| Crystal | Eg (eV) |
|---|---|
| Nd₂Se₃ | 1.6 |
| TiSe₂ | 0.08 |
| CsGaSe₃ | 2.17 |
| Cu2ZnSnS1.84Se2.16 | 1.27 |